What is the bandgap of EuAuIn? It has none, as it is a metal.

The bandgap in EuCu2SiS4 amounts to 2.36 eV.

CsEuAsS3 is characterized by a bandgap of about 2.0 eV.

For EuSe, E_g = 1.8 eV.

The accepted value for the bandgap of TlErP2Se6 is around 2.13 eV.

What is the bandgap of Er? It has none, as it is a metal.

CeErS3 and Er2S3 have bandgaps of 1.3 and 2.58 eV, respectively.

The bandgap of ErIr4B4 is 0 eV, as it is metallic.

For ErCrO3, E_g = 3.28 eV.